compound, source, value [erg/cm2]
"KCl (Fm-3m, (100) face): Surface energy of the {100} cleavage face of KCl (not the (110) face) at room temperature: energy cost per unit area of new surface made by cleaving a bulk crystal, positive meaning above the bulk, uncertainty 5 erg/cm2", lab-measured, 110